The bandgap of lanthanum dihydride is 0 eV, as it is metallic.

The bandgap of C8H6Cl2N2 (3.8 eV) is narrower than that of LiH3(SeO3)2 (4.9 eV).

For dimagnesium cobalt pentahydride (Mg2CoH5), the bandgap is about 2.0 eV.

E_g(Rb2HC3N3O3) = 4.96 eV.

It takes 1.78 eV to lift an electron across the bandgap of C22H14 (P-1).

The valence and conduction bands of Cu6Ge6O24H12 are separated by 3.76 eV.

Take the bandgap of Na2HC3N3O3 to be 5.06 eV.

Going from C7H8N2O2 to Ba1.764H2.529I, the bandgap rises from 2.49 eV to 3.1 eV.